Table 8. Band gap of some solids
Material	Eg (eV)
Zr3Bi	0
Zr3Sn	0
ZrSnS3	1.16
zirconium tungstate (ZrW2O8)	4.0